Table 6. Band-gap energy of some solids
Material	Eg (eV)
KEuPSe4	1.88
KEuSiS4	1.72